In the laboratory, BaSr2Mn2Si4O14 (C2) shows a unit cell of 12.65 Å³ per atom.
According to lab measurements, Zn2Mo3O8 (P63mc, 293 K) has a unit cell of a = 5.784 Å, c = 9.9 Å, 11.03 Å³ per atom.
According to lab measurements, C12H6N2S3 (P-1, 150 K) has a unit cell of 12.46 Å³ per atom.
According to lab measurements, Cr0.998Fe0.002O2 (P42/mnm, 1.5 K) has a unit cell of a = 4.418 Å, c = 2.919 Å.
In the laboratory, C7H9NO2 (P-1, 294 K) shows a unit cell of 8.81 Å³ per atom.
According to lab measurements, C4H4ON2S (P21/c, 100 K) has a unit cell of 10.84 Å³ per atom.
In the laboratory, MnGePd (P-62m) shows a unit cell of a = 6.645 Å.
In the laboratory, K4Na2H18PdI2O20 (P-1) shows a unit cell of 10.75 Å³ per atom.
According to lab measurements, Ba1.98Eu0.02SiO3.904N0.064 (Pnma) has a unit cell of c = 10.198 Å.
According to lab measurements, SnF2 (C2/c) has a unit cell of 17.76 Å³ per atom.
In the laboratory, ThAs (Fm-3m) shows a unit cell of a = 5.972 Å, 26.62 Å³ per atom.
According to lab measurements, NiPd (Fm-3m) has a unit cell of a = 3.74 Å.